PrZnAsO is a semiconductor whose band gap is 1.9 eV.

PrOs4P12 has no band gap: it is a metal.

For PrSi2, the band gap is zero.

PrMo6S8 has a band gap of 0 eV. It is a metal.

Po is a metallic conductor, and has no band gap.

CePd5Al2 has no band gap: it is a metal.

What is the band gap of BiPd? It has none, as it is a metal.

The band gap of YbPd is 0 eV, as it is metallic.

How wide is the band gap in PdS2? It's 0.7 eV.

YPd2B2C is a metal, with no band gap.